Band-gap energy
- SrPd2As2: 0 eV
- palladium diantimonide (PdSb2): 0 eV